{"formula": "NH15MgC2O11S (P-1, 293 K)", "source": "experimental", "unit cell": "8.62 Å³ per atom"}
{"formula": "AlH3 (Fd-3m, powder)", "source": "experimental", "unit cell": "a = 9.004 Å"}
{"formula": "CsAuI4O12 (C2, 293 K)", "source": "experimental", "unit cell": "17.16 Å³ per atom"}
{"formula": "KSO3 (P321)", "source": "experimental", "unit cell": "a = 9.782 Å, c = 6.298 Å, 17.40 Å³ per atom"}
{"formula": "Zn(IO3)2 (P21, powder, monoclinic, c setting, 300 K)", "source": "experimental", "unit cell": "a = 5.465 Å, b = 10.952 Å, c = 5.129 Å"}
{"formula": "Zr0.942Y0.058O1.971 (P42/nmc, doped, tetragonal (t1))", "source": "experimental", "unit cell": "a = 3.605 Å, c = 5.179 Å"}
{"formula": "AgIn5Se8 (P-42m, polycrystal)", "source": "experimental", "unit cell": "a = 5.795 Å, c = 11.623 Å"}
{"formula": "CdGeO3 (Pnma)", "source": "experimental", "unit cell": "a = 5.261 Å, b = 7.426 Å, c = 5.211 Å"}
{"formula": "C10H8Br2HgN2 (Cmmm, 296 K)", "source": "experimental", "unit cell": "a = 11.688 Å, b = 12.561 Å, c = 3.945 Å, 12.59 Å³ per atom"}
{"formula": "NdOBr (P4/nmm, powder)", "source": "experimental", "unit cell": "c = 7.597 Å"}
{"formula": "Co2.16Sc0.84SbO6 (R3, 100 K)", "source": "experimental", "unit cell": "a = 5.226 Å, c = 14.015 Å"}
{"formula": "SnBi0.8Sb1.2Te4 (R-3m)", "source": "experimental", "unit cell": "a = 4.338 Å, c = 41.578 Å"}